V2O5 is known to have a band gap of 2.24 eV.

LaVO3 (E_g = 1.1 eV) is a semiconductor.